CsCuPSe3 has a 2.44 eV band gap. What is the band gap of CsSbS6? It is 2.25 eV.